ScV0.5P0.5O4 has a 3.46 eV band gap. How wide is the band gap in Zn(OH)F? It's 3.6 eV. CdSnO3 has a band gap of 3.0 eV. With a band gap of about 3.0 eV, Bi2Ti2O7 is a semiconductor. TeO3 is known to have a band gap of 3.25 eV. DyMn2O5 possesses a band gap of 1.78 eV. LiNb0.75Ta0.25O3 possesses a band gap of about 4.1 eV. With a band gap of about 2.07 eV, HoFeO3 is a semiconductor. How wide is the band gap in Sr2WO5? It's approximately 4.0 eV. SrTaO2N's band gap is around 2.1 eV.